Nb3Se12I is a narrow-gap material. Its band gap is about 0.2 eV.

Stannous iodide is a semiconductor. Its band gap is 2.4 eV.

Thallium selenide iodide (Tl6SeI4)'s band gap is around 1.86 eV.

Eg(Ba1.8H2.6I) = 3.1 eV.